C24H66N6O3Bi3I17
Bandgap: 1.59 eV

C5H6IN3O2
Bandgap: 2.53 eV

C22H14 (P-1)
Bandgap: 1.78 eV

VH0.5
Bandgap: 0 eV

dimagnesium nickel tetrahydride
Bandgap: 1.68 eV

(NH4)2PtI6
Bandgap: 1.36 eV

HfIrSi
Bandgap: 0 eV

lead hafnate (PbHfO3)
Bandgap: 3.4 eV

Hf2Ge
Bandgap: 0 eV

HfS0.51Se1.49
Bandgap: 1.35 eV